{"formula": "InP (F-43m, 295 K): Zero-pressure isothermal bulk modulus B0 = -V dP/dV of zinc-blende InP, from a third-order Birch-Murnaghan fit to its volume against pressure at room temperature (with B0' = 3.9)", "source": "experimental", "value [GPa]": 74}
{"formula": "Hf (P63/mmc, alpha (hcp) to omega (simple hexagonal), 300 K): onset of alpha to omega on compression", "source": "experimental", "value [GPa]": 50.6}
{"formula": "Mg2Ge (Fm-3m): Approximate pressure, on compression, at which cubic antifluorite (Fm-3m) Mg2Ge changes to the anti-cotunnite (Pnma) phase, which is metallic (no band gap); the transition was inferred from electrical resistivity, not from diffraction", "source": "experimental", "value [GPa]": 9.5}
{"formula": "NbO2 (I41, powder, distorted rutile (beta)): beta-NbO2 to baddeleyite-related monoclinic NbO2, onset on compression", "source": "experimental", "value [GPa]": 8}
{"formula": "Si (Fd-3m, diamond cubic, 300 K): third-order combination E1 = C111+2C112 at zero pressure", "source": "experimental", "value [GPa]": -1860}
{"formula": "BaFeO3 (Pm-3m, powder): Pressure above which cubic BaFeO3 changes from a helical magnet that a weak field makes ferromagnetic to an antiferromagnet that persists in 3 T, near liquid-helium temperature", "source": "experimental", "value [GPa]": 3}
{"formula": "HBr (Cmc21, 295 K): Pressure above which HBr takes the ordered Cmc2_1 structure (phase III) at room temperature, formed on compression from the orientationally disordered cubic phase I", "source": "experimental", "value [GPa]": 13}
{"formula": "HfSiO4 (I41/amd, powder, 295 K): Onset pressure (±1 GPa) of the irreversible transition of HfSiO4 from hafnon (I41/amd) to the scheelite structure (I41/a) on compression at room temperature; an observed onset, not the equilibrium boundary (no pressure medium, so not strictly hydrostatic)", "source": "experimental", "value [GPa]": 19.6}
{"formula": "Tb (P63/mmc): Approximate pressure at which hcp Tb begins to transform to the rhombohedral Sm-type structure on compression", "source": "experimental", "value [GPa]": 4}
{"formula": "Fe2O3 (R-3c, powder): Linear incompressibility of the hexagonal c axis of hematite, -c dP/dc at zero pressure (positive: c shrinks under pressure, faster than a), from an Eulerian finite-strain fit to the corundum-type phase below 50 GPa", "source": "experimental", "value [GPa]": 455.7}
{"formula": "Sn (I41/amd): Pressure above which bcc tin first appears on compressing β-Sn at room temperature, by way of bct and bco distortions (bcc coexists with bco up to 70 GPa, beyond which only bcc is seen)", "source": "experimental", "value [GPa]": 40}
{"formula": "LaGaO3 (R-3c): Approximate pressure of the orthorhombic (Pbnm) to rhombohedral (R-3c) transition of LaGaO3 with 20% of La replaced by Nd, up from 2.2 GPa in the undoped crystal", "source": "experimental", "value [GPa]": 12}
{"formula": "NiH2SO5 (C2/c): Linear modulus of the b axis (the monoclinic unique axis) of NiSO4·H2O under hydrostatic pressure (not uniaxial stress), M = -b dP/db at zero pressure, fitted from 0 to 2.30 GPa; positive means that b shortens under pressure", "source": "experimental", "value [GPa]": 175}
{"formula": "Sb (R-3m, powder): Bulk modulus K0 of the high-pressure body-centred cubic (Im-3m) phase of antimony, extrapolated to zero pressure by a Vinet fit to room-temperature compression data up to 253 GPa (fitted V0 = 27.95 A^3 per atom, K0' = 6.28)", "source": "experimental", "value [GPa]": 36.5}
{"formula": "YNi2B2C (I4/mmm, powder, 295 K): Resistance of the unit-cell volume to pressure, -V dP/dV (bulk modulus), from room-temperature pressure-volume data, with the tetragonal structure kept up to 6 GPa (positive means that the cell shrinks under pressure)", "source": "experimental", "value [GPa]": 200}
{"formula": "SiO2 (P41212): Approximate pressure at which tetragonal alpha-cristobalite transforms displacively to monoclinic cristobalite II on slow compression (rapid compression suppresses the transition)", "source": "experimental", "value [GPa]": 1.8}